Values from experiment

composition	unit cell (measured)
EuAgP4O12 (P21/c, 298 K)	13.16 Å³ per atom
Na3Cd2IrO6 (C2/m)	12.34 Å³ per atom
C4H8ON3Cl (P21/c, 120 K)	9.70 Å³ per atom
LaFePO (P4/nmm, tetragonal ZrCuSiAs-type)	c = 8.507 Å
C13H8NS (P-1, 293 K)	10.41 Å³ per atom
CsFe2Se3 (Cmcm)	a = 9.834 Å, b = 11.828 Å, c = 5.673 Å
C28H30O2S2 (P-1, 293 K)	a = 5.118 Å, b = 7.873 Å, c = 15.815 Å
GaCuSe2 (I-42d)	a = 5.607 Å, c = 10.99 Å
C4H4O5N6 (P21/c, 294 K)	9.84 Å³ per atom
NbMo (Im-3m)	a = 3.204 Å
Cr5NiS8 (C2/m)	c = 5.891 Å
AgTe6Mo6 (C2/m)	24.63 Å³ per atom